| Material | Band gap (eV) |
|---|---|
| Ba3Sn0.87Bi2.13Se8 | 0.79 |
| Mg3Sb1.1Bi0.9 | 0.24 |
| CuBiS₂ | 1.65 |
| BiNiO₃ | 1.1 |
| BiPt | 0 |
| Na0.5Bi2.5Nb2O9 | 3.46 |
| Cs3Bi2Br4.48Cl4.52 | 2.78 |
| PbBi₂Te₄ | 0.2 |
| UBi₂ | 0 |
| Si₃(BiO₃)₄ | 4.35 |